Values from experiment

formula & method & value [1] \\
\hline
TiO2 (I41/amd, 298 K): Pressure derivative of the isothermal bulk modulus of anatase, dB/dP at zero pressure, from a Birch fit to hydrostatic data up to 4 GPa with B0 = 179 GPa (positive means it stiffens under pressure; uncertainty 1.0) & experiment & 4.5 \\